composition	value (experimental) [% of Co atoms]
CoSi2 (Fm-3m, film): Solubility limit of Pd on the Co site of CoSi2: the largest share of Co atoms that could be replaced by substitutional Pd in an epitaxial film, after Pd implantation at 450 °C and rapid thermal annealing. More Pd precipitates as PdSi	2